The band gap is 3.65 eV for BaSn(PO4)2, 0.25 eV for BaFe2Se3, 3.0 eV for Ba3GeS5 and 3.07 eV for Li2BaSnS4.